composition & method & melting point [K] \\
\hline
BaGe (Cmcm) & experiment & 1253 \\
PrSF (P4/nmm) & experiment & 1661 \\
InSb (F-43m) & experiment & 797 \\
Ne (Fm-3m) & experiment & 25 \\
Pr2O3 (Im-3m) & experiment & 2553 \\
Ca2Al2SiO7 (P-421m) & experiment & 1863 \\
V2O5 (Pmmn, powder) & experiment & 941 \\
Ce2O3 (Im-3m) & experiment & 2513 \\
SrAl2(SiO4)2 (C2/c) & experiment & 1933 \\
CsNiCl3 (P63/mmc) & experiment & 1031 \\
V5Si3 (I4/mcm) & experiment & 2283 \\
CdGa2Se4 (F-43m) & experiment & 1253 \\
B (R-3m) & experiment & 2348 \\
BCl3 (P63/m) & experiment & 166 \\
Ca2SiO4 (P63/mmc) & experiment & 2399 \\
Si (Fd-3m) & experiment & 1687 \\
Al2Er (Fd-3m) & experiment & 1728 \\
LaS (Fm-3m) & experiment & 2453 \\
La0.998Nd0.002 (Im-3m) & experiment & 1193 \\
LaSi (Pnma, polycrystal) & experiment & 1893 \\
TaC (Fm-3m) & experiment & 4041 \\
TiPd (Pm-3m) & experiment & 1673 \\
Bi2O3 (Fm-3m) & experiment & 1098 \\
RbPbI3 (Pnma, powder) & experiment & 654 \\
C6H12O2 (P-1) & experiment & 199.7 \\
CrO3 (Ama2) & experiment & 470 \\
MgO (Fm-3m) & experiment & 3099 \\
MgTi2O5 (Cmcm) & experiment & 1925 \\
Ne (Fm-3m) & experiment & 24.55 \\
HfC0.98 (Fm-3m) & experiment & 4232 \\
C20H42 (P-1) & experiment & 309.7 \\
Sc57Ru13 (Pm-3) & experiment & 1563 \\